What is the band gap of LaCl₃? It is about 7.0 eV. It takes around 2.1 eV to lift an electron across the band gap of Bi1.5Sb0.5YO4Cl.